Ba2YInTe5 (Eg = 1.36 eV) is a semiconductor.

Mn3TeO6 is characterized by a band gap of around 2.6 eV.

Tl2Hg3Te4 exhibits a band gap of approximately 0.9 eV.

For RuTe2, the band gap is about 0.25 eV.